CsBi2 is a metallic conductor, and has no band gap. Another example is Cs3Bi2Br9, with a band gap of 2.54 eV. For Cs, the band gap is zero. Cs2SnCl2.35Br3.65 is characterized by a band gap of 3.4 eV.